For IrSn2, the band gap is zero. Na4SnSe4 is characterized by a band gap of around 2.17 eV. For NaSnP, Eg = 0.95 eV. PtSn4 is metallic, so its band gap is 0 eV.